| Compound | Eg (eV) |
|---|---|
| Ti2CuS4 | 0 |
| Cu2CdGeS0.8Se3.2 | 1.45 |